Measured properties

formula & method & static permittivity \\
\hline
Dy3Ga5O12 (Ia-3d) & experiment & 12.36 \\
GaN (P63mc, in the basal plane) & experiment & 9.4 \\
Hf0.5Zr0.5O2 (Pca21, film, 10 nm, ferroelectric orthorhombic) & experiment & 40 \\
BaZrO3 (Pm-3m, nanostructure, 300 K) & experiment & 48.13 \\
TiNiO3 (R-3, powder) & experiment & 17.1 \\
La2TiMgO6 (P21/c, polycrystal) & experiment & 27 \\
BiB3O6 (C2, alpha, monoclinic, along c, 300 K) & experiment & 13.8 \\
Al0.68Sc0.32N (P63mc, in the basal plane) & experiment & 16.9 \\
TbMnO3 (Pnma, along c, 300 K) & experiment & 20.27 \\
Li2ZrO3 (C2/c, powder) & experiment & 14.1 \\
Ba2LaSbO6 (R-3, polycrystal) & experiment & 15.8 \\
Ba0.5Sr0.5TiO3 (Pm-3m) & experiment & 1077 \\
La2MgTiO6 (P21/c, powder) & experiment & 28.4 \\
RbBr (Fm-3m, 4.2 K) & experiment & 4.51 \\
YCrO3 (Pnma, polycrystal) & experiment & 21.7 \\
Mg2B2O5 (P-1, polycrystal, 97% dense) & experiment & 6.6 \\